Cs₆Sn₂Se₄(PSe₅)₂
Band gap: 2.09 eV

Cs₂Sb₂Sn₃S₁₀
Band gap: 2.34 eV

Cs₂InAgBr₆
Band gap: 2.36 eV

CsPbBr₂Cl
Band gap: 2.57 eV